Experimental results

[lab-measured] HgPd (P4/mmm): unit cell = a = 3.03 Å, c = 3.7 Å, 16.9 Å³ per atom
[lab-measured] Ba3Ho4O9 (R3): unit cell = a = 6.1 Å, c = 25.14 Å, 16.9 Å³ per atom